Values from experiment

composition & method & value [dimensionless] \\
\hline
Bi2Se3 (R-3m, powder): Pressure derivative B0' = dB/dP of the bulk modulus at zero pressure, from a third-order Birch-Murnaghan fit (B0 = 32.9 GPa) of the rhombohedral cell volume up to about 8 GPa, room temperature; positive means stiffening under compression & experiment & 5.1 \\
CaO (Fm-3m): Isothermal Anderson-Grüneisen parameter of rock-salt CaO, δT = -B_T (∂ ln α_V/∂p)_T, in the zero-pressure limit (positive means that pressure lowers the thermal expansion coefficient): upper end of the experimental range 5.01-6.19 over the temperatures measured. It comes from the temperature dependence of the bulk modulus and the expansion at 1 bar, not from expansion measured under pressure & experiment & 6.19 \\
CaAl2O4 (Pnma, 295 K): Average mode Grüneisen parameter, -dln(frequency)/dln(volume), of 26 Raman modes, derived from their frequency shifts under pressure (0-37 GPa, room temperature); positive means the modes stiffen on compression & experiment & 1.44 \\
Pt (Fm-3m): Volume exponent q = dln(gamma)/dln(V) of the thermal Grüneisen parameter gamma under compression (positive means gamma falls as pressure rises), from a Mie-Grüneisen fit to P-V-T data up to 80 GPa and 1900 K, with gamma0 = 2.75 & experiment & 0.25 \\
Co2P (Pnma, (Pnma setting): Approximate axial ratio c/a (Pnma setting) reached at 48 GPa of quasi-hydrostatic pressure, not uniaxial stress. It rises roughly linearly from 1.17 at ambient pressure, because the a axis is about three times more compressible than c & experiment & 1.26 \\
LaTiO3 (Pnma, film, 4 nm): Ratio c/a of out-of-plane to in-plane pseudocubic lattice parameter of a 4 nm pseudocubic (001) LaTiO3 film on LaAlO3, partly relaxed to -1.70% (compressive) in-plane strain, measured from the cell with c/a = 1 & experiment & 1.034 \\
SnO2 (P42/mnm): Mode Grüneisen parameter (B/ω)(dω/dP) of the B2g Raman mode (777 cm-1) of rutile-type SnO2 under hydrostatic pressure (positive means the frequency rises under compression) & experiment & 1.56 \\
ZrB12 (Fm-3m, 300 K): Isothermal mode Grüneisen parameter, B0 dln(omega)/dP with B0 = 234 GPa, of the main acoustic-phonon (Zr vibration) peak near 140 cm-1, from its overtone near 280 cm-1 in the two-phonon Raman spectrum, under pressure up to 4 GPa (not biaxial strain) at 300 K; positive means the phonon stiffens on compression; uncertainty 0.1 & experiment & 1.4 \\